| composition | Curie temperature [K], experimental |
|---|---|
| Mn2VGa (Fm-3m, on a polycrystal) | 783 |